It takes 3.9 eV to lift an electron across the bandgap of SrGeOS₂.

AlSnBO₄ has a bandgap of approximately 3.73 eV.

Consider WO₂Cl₂, which has a bandgap of 2.8 eV.

With a bandgap of around 3.8 eV, Ba₂YNbO₆ is a wide-gap material.